Another example is LiIn₂CuSe₄, with a forbidden gap of around 1.5 eV. LaMo₆Se₈ has a forbidden gap of 0 eV. It is a metal. Cu₂BaSnSeS₃ exhibits a forbidden gap of 1.8 eV. The forbidden gap in AgPbBiSe₃ amounts to about 0.48 eV. Hg₃Se₂Br₂ has a 2.22 eV forbidden gap. Titanium(IV) selenide (TiSe₂) has a forbidden gap of about 0.08 eV.